In0.82Ga0.18As
Gap: 0.54 eV

LaIrAs
Gap: 0 eV

Ca2CdAs2
Gap: 1.0 eV

LaOs4As12
Gap: 0 eV

AsPd2
Gap: 0 eV

arsenic triiodide
Gap: 2.08 eV

uranium arsenide
Gap: 0 eV

thallium arsenic selenide (Tl3AsSe3)
Gap: 1.3 eV

SmZnAsO
Gap: 1.9 eV

LaZnAsO
Gap: 1.5 eV